Researchers measured ThS (Fm-3m, polycrystal, 295 to 1273 K) and found that its linear thermal expansion coefficient is 10.1 10⁻⁶/K.

When Re (P63/mmc, polycrystal, 298 K) is measured, the linear thermal expansion coefficient is 6.2 10⁻⁶/K.

When Al2TiO5 (Cmcm, pseudobrookite, (Cmcm setting, along c, 293 to 873 K) is measured, the linear thermal expansion coefficient is 20 10⁻⁶/K.

Researchers measured Zr2Co0.248Ni0.752 (I4/mcm, along c, 303 to 573 K) and found that its linear thermal expansion coefficient is 15 10⁻⁶/K.

Researchers measured LiInSe2 (Pna21, powder, along c, 303 to 703 K) and found that its linear thermal expansion coefficient is 5.64 10⁻⁶/K.

When CuFeS2 (I-42d, powder, 300 K) is measured, the linear thermal expansion coefficient is 8.33 10⁻⁶/K.

Researchers measured Ca1.017Mg0.916Fe0.070Mn0.006Zn0.001Si0.995O4 (Pnma, along c, 298 K) and found that its linear thermal expansion coefficient is 5.8 10⁻⁶/K.

Researchers measured Co0.3Ni0.7Zr2 (I4/mcm, along c, 303 to 573 K) and found that its linear thermal expansion coefficient is 15 10⁻⁶/K.

Researchers measured Ag (Fm-3m, film, 295 to 350 K) and found that its linear thermal expansion coefficient is 20.9 10⁻⁶/K.

When BaFe0.85In0.15O2.64 (Pm-3m, 298 to 573 K) is measured, the linear thermal expansion coefficient is 10.9 10⁻⁶/K.

When Cr2GeC (P63/mmc, powder, in the basal plane, 298 to 1073 K) is measured, the linear thermal expansion coefficient is 12.9 10⁻⁶/K.

Researchers measured ZnSb (Pbca, powder, orthorhombic ZnSb, along a, 300 K) and found that its linear thermal expansion coefficient is 24.5 10⁻⁶/K.

Researchers measured BaGa4Se7 (Pc, along c, 293 to 573 K) and found that its linear thermal expansion coefficient is 11.7 10⁻⁶/K.

Researchers measured RbCl (Fm-3m, 295 K) and found that its linear thermal expansion coefficient is 40.2 10⁻⁶/K.

When FeRh (Pm-3m, 295 K) is measured, the linear thermal expansion coefficient is 9.5 10⁻⁶/K.

Researchers measured BaTiS3 (P63cm, 255 to 325 K) and found that its linear thermal expansion coefficient is 22.9 10⁻⁶/K.